Reported measurements

composition & method & value [kJ/(mol kbar)] \\
\hline
SiO2 (C2/c): Volume change on dissolving rutile TiO2 in coesite, per mole of TiO2 (partial molar volume of TiO2 on tetrahedral Si sites less the molar volume of rutile), in the dilute limit (6-182 ppm Ti by weight); positive means expansion, and 1 kJ/(mol kbar) is 10 cm3/mol. It is the pressure term (uncertainty 0.113) of a fit to Ti solubilities measured at 700-1050 degC and 32-40 kbar & experiment & 1.234 \\